Measured properties

compound & method & Poisson's ratio \\
\hline
AlN (P63mc, polycrystal) & experiment & 0.23 \\
LuPO4 (I41/amd) & experiment & 0.31 \\
Pr (P63/mmc, polycrystal, 295 K) & experiment & 0.28 \\
Ti0.126Mo0.865C0.009 (Im-3m, 295 K) & experiment & 0.3 \\
SrRuO3 (Pnma, polycrystal, 97% dense) & experiment & 0.34 \\
CaGa6Te10 (R32, polycrystal, 96% dense, 295 K) & experiment & 0.21 \\
RbCl (Fm-3m, 298.15 K) & experiment & 0.27 \\
NaAgGa6Te10 (R32, 95% dense, 295 K) & experiment & 0.25 \\
LiYF4 (I41/a) & experiment & 0.31 \\
TiN0.96 (Fm-3m, 94% dense) & experiment & 0.21 \\
ScAl3 (Pm-3m) & experiment & 0.2 \\